Cadmium germanium phosphide is a semiconductor whose band gap is approximately 1.8 eV. How wide is the band gap in Te2P2O9? It's around 4.3 eV. With a band gap of approximately 2.41 eV, Rb2MnP2Se6 is a semiconductor. The band gap in copper selenophosphate (Cu3PSe4) amounts to 1.35 eV. Lanthanum phosphate has a wider band gap (8.7 eV) than manganese phosphorus trisulfide (3.0 eV).